With a band gap of around 0.35 eV, FeGa2.466Al0.534 is a narrow-gap material.

How wide is the band gap in Sr₂GaO₃CuSe? It's about 1.86 eV.

Lithium gallium ditelluride has a 2.31 eV band gap.

Take the band gap of Na₂Ga₂SnS₆ to be 2.29 eV.